When Al3FeP4H8C6N4O16 (P-1, 296 K) is measured, the unit cell is 11.86 Å³ per atom.
When KNpAgS3 (Cmcm, 296 K) is measured, the unit cell is a = 4.058 Å, b = 13.989 Å, c = 10.422 Å, 24.65 Å³ per atom.
When NdGa (Cmcm) is measured, the unit cell is a = 4.435 Å, b = 11.23 Å, c = 4.182 Å, 26.04 Å³ per atom.
Researchers measured NaH4ClO2 (P21/c) and found that its unit cell is 11.85 Å³ per atom.
When SrPSe3 (P21/c) is measured, the unit cell is a = 6.963 Å.
Researchers measured C5H3O4 (P-1) and found that its unit cell is 10.64 Å³ per atom.
When CsTe (Pbam, powder) is measured, the unit cell is b = 11.629 Å.
When C6H5O4NS (P21/c, 190 K) is measured, the unit cell is 10.99 Å³ per atom.
When Cs3Bi2Br9 (P-3m1, powder) is measured, the unit cell is a = 7.956 Å, c = 9.841 Å.
Researchers measured Li2O (Fm-3m, 300 K) and found that its unit cell is a = 4.61 Å.
Researchers measured CoH8SO8 (P21/c) and found that its unit cell is 8.87 Å³ per atom.
When FePt (P4/mmm, L1_0 tetragonal, 300 K) is measured, the unit cell is a = 3.852 Å, c = 3.713 Å.
When C3H3Cl (P-1, 226 K) is measured, the unit cell is 11.26 Å³ per atom.
Researchers measured C3N8 (P63/m, 190 K) and found that its unit cell is a = 10.216 Å, c = 5.971 Å, 12.27 Å³ per atom.
When CsC2N7O6 (P-1, 100 K) is measured, the unit cell is 14.18 Å³ per atom.
Researchers measured PdTe0.3Sb0.7 (P63/mmc) and found that its unit cell is a = 4.104 Å, c = 5.61 Å.